Table 6. Bandgap of some solids
Material	Eg (eV)
URuAl	0
Al2Mg3	0
CeAl2Ga2	0
Tb2Al3Si2	0